U2Co3Si5 has no band gap: it is a metal.

UIr is a metal, with no band gap.

For USn3, the band gap is zero.

UPt3 has no band gap: it is a metal.